| Compound | Band gap (eV) |
|---|---|
| Sr₂NiTeO₆ | 3.71 |
| Sr₂WO₅ | 4.0 |
| SrSi₆N₈ | 3.6 |
| Sr0.93La0.07TiO3 | 3.15 |
| SrAl₁₂O₁₉ | 7.6 |
| SrAl₂O₄ | 6.5 |